Measured properties

When GaFeO3 (Pna21, for Fe) is measured, the ordered moment is 3.9 μB. When NpFe2 (Fd-3m, by neutron diffraction, on a polycrystal, for Np) is measured, the ordered moment is 1.09 μB. When MgCr2O4 (I41/amd, powder, for Cr) is measured, the ordered moment is 1.63 μB. When Er(MnSi)2 (I4/mmm, powder, for Er, 1.8 K) is measured, the ordered moment is 8.9 μB.